| Compound | Eg (eV) |
|---|---|
| Ba2As1.25Sb0.75S5 | 1.82 |
| BaFe₂S₃ | 0.16 |
| Ba2As1.25Bi0.75Se5 | 1.37 |
| barium titanium selenide (BaTiSe₃) | 0.2 |
| Li₂BaGeSe₄ | 2.4 |
| BaOs₄Sb₁₂ | 0 |